Measured properties

- BaSi2N2O2 (Pbcn): unit cell (experimental) a = 14.39 Å, b = 5.34 Å, c = 4.83 Å, 13.3 Å³ per atom
- Sn0.801Mg0.199O2 (P42/mnm, film): unit cell (experimental) a = 4.78 Å
- Nb3Se12I (P4/mnc): unit cell (experimental) a = 9.49 Å, c = 19.13 Å
- U (Cmcm): unit cell (experimental) a = 2.84 Å, b = 5.87 Å, c = 4.93 Å, 20.6 Å³ per atom
- Sr2CoAg2(SeO)2 (I4/mmm, powder, 298 K): unit cell (experimental) a = 4.1 Å, c = 19.43 Å
- GdNiAl3 (Pnma, powder, orthorhombic YNiAl3-type, Pnma setting, 300 K): unit cell (experimental) a = 8.17 Å, b = 4.07 Å, c = 10.67 Å
- Re3GeAs6 (Im-3m, powder): unit cell (experimental) a = 8.73 Å
- CeErS3 (Pnma, 193 K): unit cell (experimental) a = 16.49 Å, b = 3.97 Å, c = 21.13 Å, 23.1 Å³ per atom
- C9H8INO2S (P-1, 298 K): unit cell (experimental) 12.7 Å³ per atom
- C5H7 (P21/c, 178 K): unit cell (experimental) 9.5 Å³ per atom
- Li2C6O7N3H3 (P21, 293 K): unit cell (experimental) 10.7 Å³ per atom
- Zr2Mn3Ni (P63/mmc): unit cell (experimental) a = 5 Å, c = 8.17 Å
- ZrRe2 (P63/mmc, powder, hexagonal C14 Laves (MgZn2-type), 300 K): unit cell (experimental) a = 5.27 Å, c = 8.63 Å
- CN (Pnnm): unit cell (experimental) b = 5.28 Å
- Er2S3 (P21/m): unit cell (experimental) 22.9 Å³ per atom
- MgMnGe (P4/nmm): unit cell (experimental) a = 3.97 Å, c = 6.55 Å
- ZrBRh3 (Pm-3m, polycrystal): unit cell (experimental) a = 4.09 Å
- Li4TaNb3O12 (R3c): unit cell (experimental) a = 5.15 Å, c = 13.81 Å
- KEuS2 (R-3m): unit cell (experimental) a = 4.1 Å, c = 21.82 Å
- TbCoC (P42/mmc): unit cell (experimental) a = 3.65 Å, c = 6.93 Å
- C4H10O (P1, powder, 110 K): unit cell (experimental) a = 5.1 Å, b = 5.53 Å, c = 9.03 Å
- Y2Si2O7 (C2/m, 298 K): unit cell (experimental) a = 6.87 Å, b = 8.97 Å, c = 4.72 Å
- Ca0.75Sr0.25WO4 (I41/a, nanostructure): unit cell (experimental) a = 5.29 Å, c = 11.53 Å
- Li8PbO6 (R-3): unit cell (experimental) a = 5.54 Å, c = 15.63 Å, 9.2 Å³ per atom
- Ce0.9441Pr0.0559O2 (Fm-3m, nanostructure): unit cell (experimental) a = 5.42 Å
- LaNi9Si4 (I4/mcm, polycrystal): unit cell (experimental) a = 7.87 Å, c = 11.47 Å
- BaGe7P12 (R-3, powder): unit cell (experimental) a = 12.63 Å
- Rb2CO3 (Pnma): unit cell (experimental) a = 7.68 Å, b = 5.89 Å, c = 10.14 Å, 19.1 Å³ per atom
- KTi2BiO6 (P4mm): unit cell (experimental) a = 3.92 Å, c = 4 Å
- Y6Al4Pt13 (Im-3m, 293 K): unit cell (experimental) a = 9.44 Å, 18.3 Å³ per atom
- Cs2Hg3Ge2S8 (P-1): unit cell (experimental) b = 7.81 Å
- MnO2 (P21/c): unit cell (experimental) 11.0 Å³ per atom